Some typical values of the band gap are 2.31 eV for lithium gallium ditelluride, 1.66 eV for gallium telluride (GaTe), 2.08 eV for Ba3Ge2O4Te3, 2.19 eV for rubidium hexabromotellurate(IV) (Rb2TeBr6), 0.25 eV for ruthenium ditelluride (RuTe2) and 0.58 eV for Ag3AuTe2.